Ba1.8H2.6I
Band gap: 3.1 eV

C4H4N6O5
Band gap: 2.45 eV

C14H10
Band gap: 3.9 eV

C18H14N2O2S2
Band gap: 2.46 eV

H2O
Band gap: 7.4 eV

C5H6IN3O2
Band gap: 2.53 eV